Table 1. Gap of some solids
Material	E_g (eV)
Na2Ca2(CO3)3	6.05
NaYbS2	2.7
Li0.2Na0.8AsSe2	1.57
cesium sodium indium chloride	4.9
sodium antimonide	1.1
NaInSnS4	2.4
NaTePO5	3.83
NaInS1.5Se0.5	2.89
sodium fluoride (NaF)	11.5
Na2Ga2GeS6	3.29